The band gap of YRuO₃ is around 0.07 eV. Nb₈Cu₂O₂₁'s band gap is 1.65 eV. With a band gap of 0.4 eV, BiCuTeO is a narrow-gap material. Sr₂Cu(ClO)₂ has a band gap of around 2.0 eV.